[measured] Co0.2Ni0.8Zr2 (I4/mcm, along c, 303 to 573 K): linear thermal expansion coefficient = 11 10⁻⁶/K
[measured] Dy6UO12 (R-3, powder, along c, 298 to 1973 K): linear thermal expansion coefficient = 9.3 10⁻⁶/K
[measured] SiO2 (P3121, along c, 293 K): linear thermal expansion coefficient = 6.8 10⁻⁶/K
[measured] LaNbO4 (C2/c, polycrystal, 100% dense, 323 to 773 K): linear thermal expansion coefficient = 16 10⁻⁶/K